Ba8Al2IrO14 is a semiconductor. Its bandgap is around 0.7 eV.

For Zr3Ir, the bandgap is zero.

Ir3Th7 is metallic, so its bandgap is 0 eV.

IrLaSi2 has no bandgap: it is a metal.

The bandgap of LaIrSi3 is 0 eV, as it is metallic.

$E_g$(TaIrSn) = 2.4 eV.

IrV2 is a metallic conductor, and has no bandgap.

The bandgap of Y3Ir is 0 eV, as it is metallic.

Al0.9In1.1Se3 ($E_g$ = 2.3 eV) is a semiconductor.

Take the bandgap of Tl0.9In0.9Sn0.1Se2 to be approximately 1.66 eV.